Table 2. Band gap of some solids
Material	Eg (eV)
NpN	0
Lu2O2Bi	0
LaOI	4.82
BaLa2Ti3O10	3.33
Mg2YVO6	2.9
LaNiO3	0
Sr2V2Se3O13	2.96
BaSi2O2N2	6.6
CsNdNb2O7	3.64
SrNb2V2O11	2.01